Measured properties

- Ta (Im-3m, at 77 K, on an electron-irradiated pure sample, for Ta): positron lifetime in a vacancy (measured) 203 ps